Li3AlP2 is characterized by a gap of 2.75 eV. LiCu3TiSe4 has a gap of around 1.86 eV.